Band gap
- LiEuAsS3: 2.0 eV
- Li0.5Ag0.5GaSe2: 2.2 eV